NiSb (P63/mmc) by measurement -> melting point 1432 K
AsS (C2/c) by measurement -> melting point 580 K
NaF (Fm-3m) by measurement -> melting point 1265 K
BaGe2 (Pnma) by measurement -> melting point 1378 K
BHO2 (P-43n) by measurement -> melting point 509 K
NiAl (Pm-3m) by measurement -> melting point 1911 K
ThZn2 (P6/mmm) by measurement -> melting point 1378 K
Li3N (P6/mmm) by measurement -> melting point 1086 K
MoO3 (Pnma) by measurement -> melting point 1068 K
Cu2SnS3 (F-43m) by measurement -> melting point 1127 K
Nd2O3 (Im-3m) by measurement -> melting point 2593 K
Zr2Ni7 (C2/m) by measurement -> melting point 1683 K
Li3BN2 (P21/c) by measurement -> melting point 1189 K
YbZn (Pm-3m) by measurement -> melting point 923 K
ZnTe (F-43m) by measurement -> melting point 1563 K
LiMnPO4 (Pnma, polycrystal) by measurement -> melting point 1308 K
AlPd (Pm-3m) by measurement -> melting point 1918 K
SmS (Fm-3m) by measurement -> melting point 2475 K
MnSi (P213) by measurement -> melting point 1553 K
CaWO4 (I41/a) by measurement -> melting point 1863 K
CsF (Fm-3m) by measurement -> melting point 976.1 K
GaBr3 (P21/c) by measurement -> melting point 396.1 K
NiPtSi (P-62m) by measurement -> melting point 1348 K